Cs4HgSe4HO0.5 is known to have a bandgap of 1.7 eV. GeS0.63Se0.37 is a semiconductor. Its bandgap is about 1.42 eV. With a bandgap of 3.16 eV, SrGeOSe2 is a wide-gap material. ZrSSe possesses a bandgap of approximately 1.46 eV. CsHgGdSe3 possesses a bandgap of around 2.54 eV. Sr1.3Pb0.7GeSe4 is characterized by a bandgap of 1.65 eV.